rhenium monosilicide
Band gap: 0 eV

Re3B
Band gap: 0 eV

Re2Sc
Band gap: 0 eV

HfRe2
Band gap: 0 eV

Re24Ti5
Band gap: 0 eV

LuRhO3
Band gap: 2.2 eV

TiRh3
Band gap: 0 eV

CeRhIn5
Band gap: 0 eV

PuRh2
Band gap: 0 eV

B4Rh4Th
Band gap: 0 eV